For GeS, E_g = 1.65 eV.

Pb7S2Br10's band gap is 2.0 eV.

The accepted value for the band gap of La0.92Bi1.08S3 is approximately 0.98 eV.

It takes 3.94 eV to lift an electron across the band gap of Li2SrSiS4.